Some typical values of the band gap are 1.5 eV for NiGa2S4, 2.0 eV for MnS2, 2.06 eV for Na8Sn2(Ge2S6)2, 2.36 eV for EuCu2SiS4, 1.89 eV for NbS2Cl2 and 1.7 eV for Re6S8Br2.